Reported measurements

By experiment, one obtains for Sr2FeO3F (P4/nmm) a unit cell of a = 3.854 Å, c = 13.147 Å, 13.95 Å³ per atom.

By experiment, one obtains for BaCuF4 (Cmc21) a unit cell of a = 4.476 Å, b = 13.972 Å, c = 5.551 Å.

By experiment, one obtains for AgP2H8SN7O2 (P21/c) a unit cell of 10.98 Å³ per atom.

Measurements on KLi2H5C6O7 (P-1, 302 K) yield a unit cell of 9.92 Å³ per atom.

By experiment, one obtains for GeV4Se8 (F-43m, powder, 300 K) a unit cell of a = 10.159 Å.

Measurements on CoC5N2H5S2 (P21/c, 150 K) yield a unit cell of 12.05 Å³ per atom.

Measurements on ScN0.87O0.10 (Fm-3m, film, along c) yield a unit cell of a = 4.53 Å.

By experiment, one obtains for Na3Ce2C4O12F (P63/mmc) a unit cell of a = 5.061 Å, c = 22.82 Å, 11.51 Å³ per atom.